Table 9. Bandgap of some solids
Material	E_g (eV)
PbGeS₃	2.57
InPb	0
barium orthoplumbate (Ba₂PbO₄)	1.7
Pb0.93Sn0.07Te	0.16